Some typical values of the band gap are 3.6 eV for SrSi6N8 and 3.14 eV for SrLa2Ti3O10.